Barium fluorobromide (BaBrF) is an insulator whose bandgap is 8.3 eV. How wide is the bandgap in cesium europium bromide? It's around 2.9 eV. With a bandgap of 2.52 eV, Cs3Bi1.6Sb0.4Br9 is a semiconductor. The conduction band of potassium bromide (KBr) lies about 7.4 eV above its valence band.